Values from experiment

By experiment, one obtains for Ti2AlC (P63/mmc, polycrystal, elastic) a Debye temperature of 732 K. By experiment, one obtains for LaSi2Ni (Cmcm, calorimetric) a Debye temperature of 451 K. By experiment, one obtains for BiPd (P21, monoclinic alpha-BiPd, calorimetric) a Debye temperature of 163 K. By experiment, one obtains for TiO2 (P42/mnm, elastic) a Debye temperature of 781 K. Measurements on RbCl (Fm-3m, from elastic constants at 4.2 K) yield a Debye temperature of 169 K. Measurements on TiSe2 (P-3m1, ceramic, hexagonal layered, charge density wave state, calorimetric) yield a Debye temperature of 244 K. Measurements on TiAlNi2 (Fm-3m, calorimetric) yield a Debye temperature of 411 K. Measurements on Sn0.643In0.357Te (Fm-3m, calorimetric) yield a Debye temperature of 179.5 K. By experiment, one obtains for Ni0.8Co0.2S2 (Pa-3, calorimetric) a Debye temperature of 450 K. Measurements on W (Im-3m, elastic) yield a Debye temperature of 380.7 K. By experiment, one obtains for LiPd2Si (Fm-3m, polycrystal, calorimetric) a Debye temperature of 230 K. Measurements on LaAlGe (I41md, LaPtSi-type tetragonal, calorimetric) yield a Debye temperature of 436 K. By experiment, one obtains for SrAl0.9Ga0.1Ge (P-6m2, calorimetric) a Debye temperature of 265 K. Measurements on WO2.56F0.44 (Pm-3m, cubic ReO3-type perovskite, calorimetric) yield a Debye temperature of 340 K. Measurements on NbTa (Im-3m, calorimetric) yield a Debye temperature of 239 K. Measurements on ZrCoSb (F-43m, polycrystal, elastic) yield a Debye temperature of 392 K.